Band gap
- Tl₃AsSe₃: 1.3 eV
- Pb0.94Ge0.06Se: 0.28 eV
- Dy₄Ti(SeO)₄: 0.31 eV
- Gd₄O₄Se₃: 1.46 eV
- Ba₄SiSb₂Se₁₁: 1.43 eV
- Mg(ScSe₂)₂: 2.3 eV